HgIBr's bandgap is 2.7 eV.

Y2C2Br2 is a metal (E_g = 0 eV).

How wide is the bandgap in Cs3(Sb0.43Bi0.57)2Br9? It's approximately 2.11 eV.

It takes approximately 2.71 eV to lift an electron across the bandgap of CsSnCl2.7Br0.3.